Some typical values of the band gap are 1.86 eV for Cu1.96Zn0.99Ge0.28Si0.74Se4, 3.3 eV for CdLa2O2Se2, 2.0 eV for Tl2Ge2Se5 and 1.44 eV for CuGaSe0.75Te1.25.